Take the bandgap of antimony(III) iodide (SbI3) to be around 2.3 eV. Ditellurium iodide (Te2I) is a semiconductor whose bandgap is 0.69 eV. Sn2SbS1.5Se0.5I3's bandgap is around 1.55 eV. The valence and conduction bands of iodine are separated by around 1.3 eV.